The band gap is 1.83 eV for Ag2BaSiSe4, 0.34 eV for Tl4PbSe3, 1.3 eV for thallium arsenic selenide and 2.9 eV for Na2ZnSe2.